| Crystal | $E_g$ (eV) |
|---|---|
| GeV4S8 (F-43m) | 0.3 |
| Gd2Ti2S2O5 | 1.88 |
| Cs2Hg6S7 | 1.63 |
| TiS3 | 1.07 |